Bi0.6Sb1.4Te3 is a narrow-gap material with a forbidden gap of 0.18 eV.

For LaPd2Sb2, the forbidden gap is zero.

Al0.2Ga0.8Sb is known to have a forbidden gap of 0.94 eV.

EuZn2Sb2 has a 0.45 eV forbidden gap.

Antimony sulfobromide is a semiconductor whose forbidden gap is about 2.22 eV.

Antimony(III,V) oxide has a 3.26 eV forbidden gap.